How wide is the bandgap in AgRhO2? It's around 1.7 eV. EuO is a semiconductor whose bandgap is 1.12 eV. ErCrO3 is a wide-gap material with a bandgap of 3.28 eV. What is the bandgap of NaBi(WO4)2? It is 3.47 eV. Another example is Sn(IO3)4, with a bandgap of 3.96 eV. Take the bandgap of CuNb2O6 to be around 1.9 eV.